Another example is FeAs₂, with a band gap of about 0.2 eV. FeGe is a metallic conductor, and has no band gap. The band gap of KFe₂As₂ is 0 eV, as it is metallic. Ba₃Fe₂O₅Cu₂S₂ exhibits a band gap of approximately 1.03 eV.